Pb0.9Cd0.1I2 has an energy gap of approximately 2.4 eV.

$E_g$(Ga4Pb4GeS12) = 2.35 eV.